Ta3Pb
Band gap: 0 eV

Pb10Ag3Sb11S28
Band gap: 1.39 eV

PbSb2S4
Band gap: 1.13 eV

Pb9Sb22S42
Band gap: 1.48 eV

Bi2Pb
Band gap: 0 eV

PbCl2
Band gap: 4.88 eV